CuAlBr₂Cl₂ is a wide-gap material. Its bandgap is 4.39 eV.

CuTe₂Br has a 1.2 eV bandgap.

The conduction band of CrSBr lies about 1.5 eV above its valence band.

BiI0.3Br0.7 is a narrow-gap material whose bandgap is 0.2 eV.

With a bandgap of 5.41 eV, DyOBr is an insulator.

With a bandgap of 1.76 eV, BiOBr0.375I0.625 is a semiconductor.